SrNb2V2O11's bandgap is approximately 2.01 eV.

It takes about 3.4 eV to lift an electron across the bandgap of Ba0.5Sr0.5Nb2O6.